| Compound | Band-gap energy (eV) |
|---|---|
| Al(FeB)2 | 0 |
| Ga4Fe3 | 0 |
| BaZr0.92Fe0.08O3 | 3.2 |
| Er(FeGe)2 | 0 |
| iron orthoniobate | 2.05 |
| Lu0.5Sc0.5FeO3 | 1.75 |
| PbFe2Te4 | 0.55 |
| LaFePO | 0 |
| Er2Fe3Si5 | 0 |
| Fe2SiSe4 | 0.66 |